For Re6Se8Cl2, $E_g$ = 1.58 eV.

Cs3Sb2Cl9 ($E_g$ = 3.0 eV) is a semiconductor.

The band gap of Cs3Sb1.48Bi0.52Cl9 is about 2.83 eV.

CsNiCl3 is characterized by a band gap of 3.51 eV.

The band gap of Cs2In2Cl6 is approximately 3.0 eV.

Sr2Cu(ClO)2 ($E_g$ = 2.0 eV) is a semiconductor.

The band gap in Pr3WO6Cl3 amounts to approximately 3.34 eV.

AgCl's band gap is 3.2 eV.

Ba1.724H2.447Cl's band gap is about 3.1 eV.

Hg3Te2Cl2 is a semiconductor whose band gap is 2.63 eV.